| Compound | Band gap (eV) |
|---|---|
| Cd2P3I | 1.74 |
| Cs2SnI3Br3 | 1.43 |
| cesium triiodide (CsI3) | 1.79 |
| potassium iodide (KI) | 6.2 |
| Pb5S2I6 | 1.8 |
| iridium triiodide | 1.49 |